Table 9. Band gap of some solids
Material	E_g (eV)
Rb₂Gd₄Cu₄S₉	1.94
GdBrH₂	2.66
Gd₂MoO₆	3.28
CsCdGdSe₃	2.6
GdCrO₃	3.21
Gd₄O₄Se₃	1.46
Cu0.65Ga0.615Ge0.375S2	2.36
Tl₂Ge₂S₅	2.6
Mg₂GeSe₄	2.02
CoGeTe	0.6